Task: give the experimental result for RbGa2P2H5O11 (P21/c, 293 K).
Answer: unit cell 10.57 Å³ per atom